Measured properties

| composition | unit cell, experimental |
|---|---|
| FeGe (P6/mmm, B35 (CoSn-type) kagome, above CDW transition, 150 K) | a = 4.983 Å, c = 4.049 Å |
| Ga2FeSe4 (F-43m) | a = 5.498 Å |
| CuNi3N (Pm-3m, film, 90 nm) | a = 3.75 Å |
| MgCr2O4 (Fd-3m, powder, cubic spinel, 20 K) | a = 8.32 Å |
| K2Mo9S11 (R-3c, 293 K) | a = 9.271 Å, c = 35.985 Å, 20.29 Å³ per atom |
| Y3Co2 (Pnnm) | a = 9.389 Å, b = 12.248 Å, c = 3.975 Å, 22.86 Å³ per atom |
| HgC6N5H5S2 (C2/c, 298 K) | 14.20 Å³ per atom |
| AsS2 (P21) | a = 7.916 Å, b = 9.937 Å, c = 7.118 Å |
| Ca0.66Y0.34F2.34 (Fm-3m, 293 K) | a = 5.531 Å |
| CeSi2 (I41/amd) | a = 4.19 Å, c = 13.92 Å |
| TlAsS2 (P21/c) | 25.73 Å³ per atom |
| Na2VFeF7 (C2/c) | 13.06 Å³ per atom |
| Sr5Nb4O15 (P-3c1, 293 K) | a = 5.666 Å, c = 22.968 Å, 13.30 Å³ per atom |
| Fe3O4 (Fd-3m, powder) | a = 8.399 Å |
| LaMnO3 (Pnma) | a = 5.748 Å, b = 7.692 Å, c = 5.535 Å, 12.24 Å³ per atom |
| BaLaI4 (C2/c, 293 K) | c = 7.414 Å |
| KFe3H6Se2O14 (R-3m, 183 K) | a = 7.39 Å, c = 17.498 Å, 10.61 Å³ per atom |
| K2MnCl6 (Fm-3m, powder) | a = 9.645 Å |
| C8O4S2 (Pca21) | a = 14.136 Å, b = 5.998 Å, c = 9.688 Å |
| Cu2PHO5 (Pnnm, powder, 295 K) | a = 8.063 Å, b = 8.403 Å, c = 5.888 Å |
| Ba2MnS3 (Pnma, 293 K) | a = 8.89 Å, b = 4.336 Å, c = 17.221 Å, 27.66 Å³ per atom |
| La3S4 (I-43d) | a = 8.7 Å, 23.52 Å³ per atom |
| Ca5Si2C2O13 (P21/c) | 12.87 Å³ per atom |
| Tb2Ge2O7 (P41212) | c = 12.463 Å |
| PH3O4 (P212121, 295 K) | a = 4.602 Å, b = 8.46 Å, c = 14.329 Å, 8.72 Å³ per atom |
| Co1.2Fe1.8Si (Fm-3m, 295 K) | a = 5.64 Å |
| C9H6NS (C2, 100 K) | 11.02 Å³ per atom |
| YbAl2Ni (Cmcm, 293 K) | a = 4.04 Å, b = 9.889 Å, c = 6.824 Å, 17.04 Å³ per atom |
| TiPd (Pmma, powder) | c = 4.89 Å |
| ScV2Ga4 (I4/mmm) | a = 6.432 Å, c = 5.216 Å |
| ZnAs (Pbca, powder) | a = 5.679 Å, b = 7.277 Å, c = 7.559 Å |
| KC2N3 (Pbcm, powder) | a = 8.365 Å |